The bandgap is 0.26 eV for CaMgSi and 0 eV for TbCo9Si4.